| Crystal | Eg (eV) |
|---|---|
| InOOH | 3.7 |
| Nb3In | 0 |
| GaInP2 | 1.9 |
| Ba3In2Cu2S2O5 | 1.77 |
| Cu0.68Ag0.3InTe2 | 0.9 |
| Cu0.2Ag0.8InTe2 | 0.93 |